{"formula": "KTi2BiO6 (P4mm)", "source": "experimental", "unit cell": "a = 3.91 Å, c = 4 Å"}
{"formula": "C4H2O2NSI (P21/c, 110 K)", "source": "experimental", "unit cell": "15.1 Å³ per atom"}